The conduction band of Dy3GaS6 lies around 2.8 eV above its valence band.

C14H8S2's band gap is approximately 3.25 eV.